Band gap
- Cs₂Au₂Br₆: 1.6 eV
- cesium bismuth bromide (Cs₃Bi₂Br₉): 2.54 eV
- dipotassium tetrabromopalladate: 1.82 eV
- cesium cadmium tribromide: 4.1 eV